The bandgap is 4.94 eV for K₂HC₃N₃O₃, 0 eV for cerium dicarbide (CeC₂), 1.3 eV for Cu(NCS)₂ and 3.9 eV for KPb₂C₂O₆F.